The conduction band of indium hydroxide lies approximately 5.15 eV above its valence band.

Indium(III) telluride is known to have a band gap of 1.0 eV.

Another example is SmInO3, with a band gap of approximately 4.12 eV.

It takes around 4.08 eV to lift an electron across the band gap of BaSrInO3F.

For Hg5In2Te8, the band gap is 0.7 eV.

The band gap in In2FeS3.6Se0.4 amounts to 1.33 eV.

Ca2InN is a metal, with no band gap.

Lithium indium telluride exhibits a band gap of 1.5 eV.

It takes 1.1 eV to lift an electron across the band gap of AgIn5Se8.

The band gap of YIn3 is 0 eV, as it is metallic.